Consider Cs2SnGeBr6, which has a band gap of approximately 1.9 eV.

It takes 1.75 eV to lift an electron across the band gap of Cu2CdGeS2.4Se1.6.

The valence and conduction bands of Li0.1Zn0.9Ge1.1Ga0.9N3 are separated by approximately 3.1 eV.

With a band gap of 2.5 eV, Ag2ZnGeS4 is a semiconductor.